YH₃ has a gap of about 2.45 eV. How wide is the gap in MgSn(OH)₆? It's 4.09 eV. Another example is H₂O, with a gap of 7.4 eV. With a gap of approximately 3.9 eV, C₁₄H₁₀ is a wide-gap material. With a gap of approximately 1.68 eV, Mg₂NiH₄ is a semiconductor. Cu₆Ge₆O₂₄H₁₂ ($E_g$ = 3.76 eV) is a wide-gap material. Zn₂BHO₄ is an insulator with a gap of approximately 5.33 eV. The valence and conduction bands of BiB₂O₄(OH) are separated by 4.28 eV. The conduction band of C₂₄H₅₆BiI₉N₄ lies 1.58 eV above its valence band. The gap of CH₄N₂O is 6.18 eV.